What is the energy gap of NiBr₂? It is 3.5 eV.

With an energy gap of about 3.4 eV, CsPb₂Br₅ is a wide-gap material.